UCu₂Ge₂
Band gap: 0 eV

Cu2CdGeS0.8Se3.2
Band gap: 1.45 eV

Cu₆Ge₆O₂₄H₁₂
Band gap: 3.76 eV

DyNiSb
Band gap: 0.13 eV

DyNi₂B₂C
Band gap: 0 eV

DyBi
Band gap: 0 eV

DyVO₄
Band gap: 3.72 eV

Dy₂O₃
Band gap: 5.0 eV

ZnDy₂S₄
Band gap: 3.1 eV

Dy₄GaSbS₉
Band gap: 2.58 eV